Experimental results

As measured, CoAg3(CN)6 (P-31m, powder, 300 K) is found to have a unit cell of a = 7.031 Å, c = 7.117 Å.
BaNaB9O15 (R3c) was studied experimentally, and its unit cell equals a = 11.093 Å, c = 17.392 Å, 11.88 Å³ per atom.
Eu2C(NO)2 (P-3m1, powder) was studied experimentally, and its unit cell equals a = 3.805 Å, c = 8.252 Å.
As measured, Tb2Se2O7 (P42/ncm) is found to have a unit cell of a = 10.646 Å, c = 5.216 Å, 13.43 Å³ per atom.
As measured, SiO2 (P42/mnm, 297 K) is found to have a unit cell of a = 4.177 Å, c = 2.666 Å.
As measured, Cd0.93Mn0.07Te0.98Se0.02 (F-43m, zinc blende) is found to have a unit cell of a = 6.464 Å.
CsHoZnTe3 (Cmcm, 153 K) was studied experimentally, and its unit cell equals a = 4.376 Å, b = 16.721 Å, c = 11.582 Å.
Sr0.75La0.25FeO3 (Pm-3m, 295 K) was studied experimentally, and its unit cell equals a = 3.869 Å.